Gap
- CuAlTe2: 2.06 eV
- Al2Cu: 0 eV
- V5Al8: 0 eV
- BeAl2O4: 9.0 eV
- Al0.4Ga0.6Sb: 1.16 eV
- AlNb2: 0 eV